Experimental results

[experimental] Te2P2O9 (Cc, at 404.66 nm): birefringence = 0.14
[experimental] Be3Al2(SiO3)6 (P6/mcc, at 589 nm, optically negative): birefringence = 0.003